Some typical values of the bandgap are 2.12 eV for CsZnAgS2 and 1.45 eV for Cs2SnAs2Se9.